Dysprosium orthoniobate possesses a band gap of 4.93 eV. Sr₅Nb₄O₁₅ has a band gap of approximately 4.04 eV. Yttrium niobate (Eg = 4.4 eV) is a wide-gap material. NbRh is a metal, with no band gap. The band gap of HfNb is 0 eV, as it is metallic. What is the band gap of niobium(IV) carbide? It has none, as it is a metal.